{"formula": "HfO2 (P21/c, powder, 300 K): Magnitude of the principal electric field gradient component Vzz at a dilute (ppm) Ta atom substituting for Hf in monoclinic HfO2 at 300 K, for the majority site, assigned to the ionised donor", "source": "measured", "value [1e21 V/m^2]": 13.7}